For Bi0.3Sb1.7Te3, the gap is 0.2 eV. Consider Cs(SbS2)2, which has a gap of 2.05 eV. ErNi0.96Sb (E_g = 0.1 eV) is a narrow-gap material. The gap of Sb2Te3 is 0.3 eV. K6Sb12O18(SbS3)2 exhibits a gap of about 2.25 eV. Another example is SbI3(S8)3, with a gap of about 2.52 eV. SrPd2Sb2 is metallic, so its gap is 0 eV. How wide is the gap in Cs3Sb0.26Bi1.74Cl9? It's about 2.95 eV. How wide is the gap in CoSbS? It's 0.69 eV. The conduction band of CoSb2 lies 0.17 eV above its valence band.